KTaO₃ (perovskite) is known to have a forbidden gap of 3.57 eV. The forbidden gap in CsNdTa₂O₇ amounts to 4.4 eV. The forbidden gap of CoTa₂ is 0 eV, as it is metallic. Take the forbidden gap of PbTa₄O₁₁ to be 3.8 eV. For TaIrGe, the forbidden gap is approximately 1.64 eV. MnTa₃S₆ has a forbidden gap of 0 eV. It is a metal.